| Material | Bandgap (eV) |
|---|---|
| ScCuCa0.03O2 | 3.9 |
| Sc | 0 |
| Sc2Se3 | 2.13 |
| Lu0.5Sc0.5FeO3 | 1.75 |
| ScSi | 0 |
| ScCuS2 | 2.05 |
| Os2Sc | 0 |
| KSc(SeO3)2 | 5.4 |
| BaScCuS3 | 2.06 |
| Co2Sc | 0 |